LaAlGe
Band gap: 0 eV

BaAl2O4
Band gap: 5.8 eV

YbAl3
Band gap: 0 eV

Al2Sc
Band gap: 0 eV

CeAl2
Band gap: 0 eV

CeCu3Al2
Band gap: 0 eV